| Compound | Band-gap energy (eV) |
|---|---|
| CeMg3 | 0 |
| Cu2MnGeS4 | 2.21 |
| Mn4Si7 | 0.6 |
| MnV2O6 | 1.31 |
| MnSe | 2.5 |
| La2Mn2Se2O3 | 1.38 |
| MnB | 0 |
| EuMn2P2 | 0.68 |
| Mn0.47Zn0.53SiN2 | 3.8 |
| MnAs | 0 |